The energy gap of Cs2FeAgCl6 (1.55 eV) is narrower than that of FeNb2O6 (2.08 eV). UFe2Ge2 is metallic, so its energy gap is 0 eV. Fe10Ti10O35's energy gap is 2.5 eV.